W3Os is a metal (E_g = 0 eV).

What is the band gap of OsW2? It has none, as it is a metal.

The conduction band of tungsten disulfide (WS2) lies 1.35 eV above its valence band.

MoWS4 is a semiconductor with a band gap of around 1.4 eV.

What is the band gap of tungsten dioxydichloride (WO2Cl2)? It is approximately 2.8 eV.

The band gap in BiYWO6 amounts to around 2.71 eV.